How wide is the band gap in In₄Se₃? It's about 0.65 eV.

With a band gap of 2.04 eV, Ga0.4In1.6Se3 is a semiconductor.